Ga0.85In0.15Se's band gap is 1.89 eV. With a band gap of 1.82 eV, CuGa₃Se₅ is a semiconductor.